YHg₃ is a metallic conductor, and has no band gap. YAl₃(BO₃)₄ exhibits a band gap of around 7.5 eV. YInO₃ has a 3.8 eV band gap. The band gap in Ba₂YTaO₆ amounts to around 4.6 eV.